Values from experiment

formula	Néel temperature (measured) [K]
LuMnSi (Pnma, by magnetisation and neutron diffraction)	255
SmCrO3 (Pnma, of the Cr moments, by SQUID magnetometry, on a polycrystal, for Cr)	193
Cr2GaN (P63/mmc, for a spin-density wave)	170
CoTiO3 (R-3, from the dielectric permittivity, on a single crystal)	38